For cobalt antimony sulfide, $E_g$ = 0.69 eV.

ScMo₆S₈ is a metal, with no bandgap.

Take the bandgap of Ag0.5In0.5ZnS2 to be 1.95 eV.

BaHf0.64Zr0.36S3 is known to have a bandgap of approximately 1.96 eV.

Take the bandgap of Rb₂TiCu₂S₄ to be approximately 2.19 eV.

For Y6Ge2.5S14, the bandgap is 1.71 eV.

The bandgap of Zn₃In₂S₆ is 2.81 eV.

The valence and conduction bands of KSb₅S₈ are separated by 1.82 eV.

For Ce₃Br(SiS₄)₂, $E_g$ = 2.82 eV.

With a bandgap of about 1.17 eV, Tl₂Sn₂S₅ is a semiconductor.